[lab-measured] Ti3GeC2 (P63/mmc, powder, along a): Initial slope of the relative lattice constant a/a0 with quasi-hydrostatic pressure (not biaxial strain): linear term of a quadratic fit over 0-51 GPa at room temperature; negative means a shrinks under compression: value = -0.0016 per GPa